CuNb3O8 possesses a band gap of 1.3 eV.

IrNb is metallic, so its band gap is 0 eV.

BaNbO2N is characterized by a band gap of 1.7 eV.

NaNbO3 is characterized by a band gap of 3.4 eV.

Nb2O5 and CaBi2Nb2O9 have band gaps of 3.4 and 3.46 eV, respectively.

K4Nb6O17 (Eg = 3.3 eV) is a wide-gap material.

KTa0.5Nb0.5O3 is known to have a band gap of 3.6 eV.

The band gap of Ba3LaNb3O12 is 4.07 eV.

Nb3Si has no band gap: it is a metal.